Table 4. Forbidden gap of some solids
Material	E_g (eV)
TaIrSn	2.4
CuIr₂S₄	0.15